Ga0.832In0.168As0.134Sb0.866 possesses a forbidden gap of around 0.56 eV.

What is the forbidden gap of LuIn3? It has none, as it is a metal.

With a forbidden gap of 1.51 eV, CdIn2Se4 (α) is a semiconductor.

CuGa0.75In0.25Se2 has a forbidden gap of about 1.46 eV.

PrAg2In has no forbidden gap: it is a metal.

$E_g$(HgGaInS4) = 2.41 eV.

Cd3In2Te6 possesses a forbidden gap of around 1.16 eV.

InN is known to have a forbidden gap of around 0.7 eV.

Ba2GdInSe5 is a semiconductor with a forbidden gap of approximately 2.24 eV.

AgIn5S8 ($E_g$ = 1.8 eV) is a semiconductor.